It takes approximately 4.27 eV to lift an electron across the band gap of LiIn(IO₃)₄.

Consider Ba₂BiInSe₅, which has a band gap of 1.4 eV.

InMg₃ is a metal ($E_g$ = 0 eV).

The band gap of InI₃ (P21/c) is about 2.71 eV.